Table 7. Band-gap energy of some solids
Material	$E_g$ (eV)
samarium tantalate	3.68
Ca2Os2O7	0.24
nickel aluminum oxide	3.34
terbium orthotantalate	4.0